| composition | transverse speed of sound [km/s], experimental |
|---|---|
| Cu (Fm-3m, fcc) | 2.294 |
| Ce (Fm-3m, at room temperature, by ultrasonic measurement, on a cast polycrystal) | 1.33 |
| Fe3C (Pnma, corrected for 2% porosity, at room temperature, by ultrasonic pulses, on a polycrystal) | 3.1 |
| Ag (Fm-3m, polycrystal) | 1.66 |
| Li (Im-3m, polycrystal, 295 K) | 2.3 |
| Cr (Im-3m, at 293 K) | 4 |
| NaCdSb (Pnma, at room temperature, by ultrasonic echoes) | 1.56 |
| ZrCoSb (F-43m) | 3.134 |
| CaZn2Sb2 (P-3m1, polycrystal) | 2.094 |
| NbN (P63/mmc, ceramic, hexagonal epsilon-NbN, 300 K) | 4.91 |
| Al2O3 (R-3c, 295 K) | 6.402 |
| CuFeS2 (I-42d, ceramic, tetragonal chalcopyrite, 300 K) | 2.536 |